Zn0.88Mn0.12Te is characterized by a band gap of around 2.32 eV. ZnMn₂O₄ is a semiconductor with a band gap of about 1.7 eV. For PdMn, the band gap is zero. Consider MnCd₄Te₅, which has a band gap of approximately 1.72 eV. PrMnO₃ and Tl₂Mn₂O₇ have band gaps of 1.0 and 1.6 eV, respectively. It takes about 0.88 eV to lift an electron across the band gap of Cu₂MnSnSe₄. For Li₂MnSn₃S₈, E_g = 1.28 eV. NaSn0.5Mn0.5S2 is known to have a band gap of around 0.7 eV. Mn₂B is a metal, with no band gap.